Laboratory data

composition, source, magnetic order
"FeB (Cmcm, by magnetic measurements, on a milled powder)", measured, ferromagnetic
"EuCo1.8Ni0.2As2 (I4/mmm, ThCr2Si2-type tetragonal, 5 K)", measured, antiferromagnetic
"Nb2Cu3O8 (P-1, in an incommensurate, coplanar helicoidal pattern, at 1.6 K, by neutron diffraction, on a powder)", measured, antiferromagnetic
"La0.4Pr0.3Ca0.1Sr0.2MnO3 (Pnma, orthorhombic perovskite)", measured, ferromagnetic
"La0.7Ca0.3MnO3 (Pnma, ceramic, orthorhombic perovskite, 10 K)", measured, ferromagnetic
"GdGe2Ni2 (I4/mmm, of the Gd moments, by magnetic susceptibility and Mössbauer spectroscopy, for Gd)", measured, antiferromagnetic
"NdRu4P12 (Im-3, at low temperature)", measured, ferromagnetic
"CuInTb (P-62m, noncollinear, with k = (1/2, 1/2, 0.2217), at 1.5 K, by neutron diffraction)", measured, antiferromagnetic